According to lab measurements, CuSe (P63/mmc, powder, hexagonal CuSe) has a highest zone-centre phonon of 262 cm⁻¹.
According to lab measurements, Co3S4 (Fd-3m, film, cubic thiospinel) has a highest zone-centre phonon of 389 cm⁻¹.
In the laboratory, B (R-3m) shows a highest zone-centre phonon of 1185 cm⁻¹.
According to lab measurements, Fe2GeO4 (Fd-3m) has a highest zone-centre phonon of 756 cm⁻¹.
According to lab measurements, NaV(SiO3)2 (C2/c, powder, 295 K) has a highest zone-centre phonon of 1042 cm⁻¹.
According to lab measurements, Ag3VO4 (C2/c, powder, 295 K) has a highest zone-centre phonon of 822 cm⁻¹.
According to lab measurements, Fe2O3 (R-3c, powder, corundum-type alpha) has a highest zone-centre phonon of 610 cm⁻¹.
According to lab measurements, Lu2O3 (Ia-3) has a highest zone-centre phonon of 612 cm⁻¹.
According to lab measurements, SnO2 (P42/mnm, powder, rutile, 80 K) has a highest zone-centre phonon of 779.5 cm⁻¹.
In the laboratory, GdScO3 (Pnma) shows a highest zone-centre phonon of 669 cm⁻¹.
In the laboratory, Sb2Se3 (Pnma, film, orthorhombic) shows a highest zone-centre phonon of 209 cm⁻¹.
According to lab measurements, CaV2O6 (C2/m, powder) has a highest zone-centre phonon of 958 cm⁻¹.